Fe (Im-3m): Tetragonal magnetostriction constant lambda100 of bcc Fe with 6.1 at.% Be in a field of 15 kOe, substantially above that of pure Fe (positive: elongation along the magnetization) | lab-measured | value 81 ppm